Lithium zinc nitride (LiZnN) possesses a band gap of around 1.98 eV.

Zinc monosulfide (ZnS) is characterized by a band gap of 3.67 eV.